LaOBr exhibits a band gap of 5.35 eV. Another example is KBr, with a band gap of 7.4 eV. Cs3Bi1.34Sb0.66Br9 is known to have a band gap of 2.49 eV. CsPb2Cl1.77Br3.23 has a wider band gap (3.91 eV) than Cs₂InAgBr₆ (2.36 eV). With a band gap of about 2.22 eV, SbSBr is a semiconductor.